Reported measurements

formula, source, value [eV]
"Ba5Nb4O15 (P-3m1, polycrystal, 83.04% dense): Activation energy of grain-interior ionic conduction in wet air (350-550 degC) with a nominal 0.3 mol% Zr substituted for Nb; lower than the 0.77 eV of the undoped ceramic", measured, 0.53
"In (I4/mmm, polycrystal): Measured work function (vacuum level minus Fermi level) of a polycrystalline indium surface, not resolved by crystal face", measured, 4.12
Te2Mo (P63/mmc): Energy of the valence band top at K minus that at Gamma in bulk-like 2H-MoTe2 of more than 10 layers (negative means Gamma lies higher), measured, -0.205
"AlGa2N3 (P63mc, film, 10 K): Photoluminescence peak energy at 10 K in Mg-doped Al0.30Ga0.70N, assigned to an electron bound at the triply charged nitrogen vacancy (a deep donor below the conduction band) recombining with a neutral Mg acceptor; an emission energy lying below the band gap, not a change of the gap", measured, 3.24
"AlN (P63mc): Approximate depth of the (0/-) acceptor level of dilute carbon on the nitrogen site below the AlN conduction-band minimum, as the photon threshold for ionising negative C_N to the neutral state", measured, 4
"PbS (Fm-3m, film): Lowest optical gap reached in solution-grown f.c.c. Pb1-xHgxS films with up to about 33 at.% Hg. It belongs to the variant described as PbS alloyed with beta-HgS, whose gap and lattice parameter both fall as Hg content rises (the gap itself, not a shift)", measured, 0.2
"Na (Im-3m, polycrystal, 295 K): Bulk plasmon energy of bcc Na at a pressure of 7.7 GPa, extrapolated to zero wavevector, up from 5.82 eV at 1.0 GPa (screened by the ion cores, so not the unscreened Drude value)", measured, 6.8
"Si2Mo (I4/mmm, along c): Activation enthalpy of Mo self-diffusion in tetragonal MoSi2 parallel to the c axis, within 1437 to 2173 K; the authors think it likely runs via Mo vacancies, so it covers vacancy formation plus migration and is not the formation energy alone", measured, 6.07
"Si3N4 (P31c, nanostructure): Photon energy of the higher of two optical absorptions in heavily Al-doped Si3N4 nanobelts (Al amount not stated), ascribed to Al-induced defects; undoped Si3N4 absorbs at 5.0 eV instead", measured, 4.2
"GeS (Pnma, 293 K): Photon energy of the maximum of the sub-gap impurity photoconductivity band that appears in GeS on doping with 0.1 at.% Bi, at 293 K; it lies below the intrinsic band-to-band maximum at 1.65 eV", measured, 1.34
"GePd (Pnma, film): Work function of a clean polycrystalline PdGe film minus that of the Cu reference in the same study (positive means PdGe is higher); no single face", measured, 0.26
"Zn3WN4 (Pmn21, powder): Optical absorption onset (approximate) assigned to the band gap of long-range cation-ordered Pmn21 Zn3WN4; the upper of two onsets in a mostly ordered powder, whose lower onset near 2.5 eV is assigned to Zn/W disorder", measured, 4
"Li3N (P6/mmm, in the basal plane): Arrhenius activation energy of Li+ conduction within the Li2N planes (perpendicular to c) of undoped Li3N, in the intrinsic regime. It is read as the formation energy per defect plus the migration energy of the carrier, mainly the in-plane Li(2) vacancy from Frenkel pairs, so it is not a vacancy formation energy alone; positive is an energy cost", measured, 0.56
ZnSnP2 (I-42d): Height above the valence band maximum of the deep hole trap (A2) tentatively assigned to the P vacancy (or else to interstitial Zn); positive means inside the gap; uncertainty 0.13 eV, measured, 0.65
"Nb (Im-3m): Formation enthalpy of one Nb monovacancy in bcc niobium (positive means it costs energy to form), 2.6 ± 0.3 eV, from vacancies in thermal equilibrium at high temperature", measured, 2.6
"KBr (Fm-3m, 295 K): Photon energy at the peak of the F absorption band in KBr: the optical transition, inside the band gap, of the electron trapped at a Br vacancy (neutral vacancy, F centre), at room temperature and 1 atm", measured, 2
"Lu2SiO5 (P21/c, nanostructure): Photon energy of the Ce3+ 5d to 4f emission band (470 nm) assigned to Ce on the 7-oxygen-coordinated Lu site of P21/c Lu2SiO5 with 1 at.% Ce; a transition between the dopant's own levels, not the host band gap", measured, 2.65
"Cs4PbCl6 (R-3c, polycrystal): Approximate total decrease of the optical absorption-edge gap (4.168 eV at ambient pressure, the onset of the excitonic band) under hydrostatic compression from ambient pressure to about 3.4 GPa, within the R-3c phase; a positive number means the gap narrows", measured, 0.1
"HgSe (F-43m): Vacancy formation energy in HgSe (positive = costs energy): the Arrhenius slope of the lattice-constant change against quenching temperature above about 350 degC. The authors assign it to Schottky defects (Se vacancy plus Hg vacancy) and use it, undoubled, as E in Se-vacancy concentration ~ exp(-E/kT)", measured, 0.5
"HgSe (F-43m, 4.2 K): Energy of the resonant Cr2+/Cr3+ donor level above the conduction-band edge in Cr-doped HgSe at 4.2 K (positive means inside the conduction band); approximate, from the Fermi level, which is pinned at about 2.5e18 electrons per cm3 for Cr contents above about 5e18 per cm3", measured, 0.16
"ZnO (Fm-3m): Band gap of ZnO in the rocksalt phase, made from wurtzite under pressure; the gap is indirect and nearly independent of pressure up to 20 GPa (the gap itself, ±0.15 eV, not a difference between phases)", measured, 2.45
"ZnTe (F-43m, polycrystal): Photon energy of the zero-phonon emission line of the exciton bound to an isolated O atom on a Te site in ZnTe (dilute limit, O too little to shift the lattice constant); the line lies below the host band gap", measured, 1.983
"MoSeS (P3m1, film, 1 layer, 13 K): Approximate upward shift of the onset of occupied in-gap states (the lower edge of the local effective gap) at the core of a single native charge-trap defect in monolayer Janus MoSSe, relative to the surrounding normal region (positive means raised). The authors assign the defect to a Se vacancy as its likely origin, without direct chemical identification", measured, 0.51
"MoSe2 (P63/mmc, 295 K): Bowing parameter b of the indirect band gap of bulk 2H-Mo1-xWxSe2 against W fraction x at room temperature (positive b means the gap lies b*x*(1-x) below the straight line from MoSe2 to WSe2; uncertainty 0.002 eV, so no measurable bowing)", measured, 0.001